The bandgap is 0 eV for Pt3Y7, 0.07 eV for YRuO3, 2.44 eV for Y2GdSbO7, 0 eV for Y2C3, 0.2 eV for YCrB4, 0 eV for YIr2Si2, 0 eV for YFe4P12, 1.08 eV for Ba2YGaTe5, 0.4 eV for Y2Ir2O7 and 0 eV for Y2PdGe3.